The valence and conduction bands of CsPbBr0.6Cl2.4 are separated by about 2.79 eV.

Pb3.0SBr2.6I1.5 is a semiconductor whose forbidden gap is approximately 2.33 eV.

What is the forbidden gap of PbS3Ta? It has none, as it is a metal.

Pb14As6S23 has a 1.38 eV forbidden gap.

The valence and conduction bands of PbGd2Te4 are separated by around 0.46 eV.

Consider PbSe0.5Te0.5, which has a forbidden gap of approximately 0.3 eV.

$E_g$(PbBr2) = 4.23 eV.

PbBiO2Br's forbidden gap is 2.47 eV.

CsPbBrCl2 ($E_g$ = 2.88 eV) is a semiconductor.

Pb0.9Cd0.1I2 is a semiconductor whose forbidden gap is 2.4 eV.